Band gap
- CeS: 0 eV
- Ce2Ni3Si5: 0 eV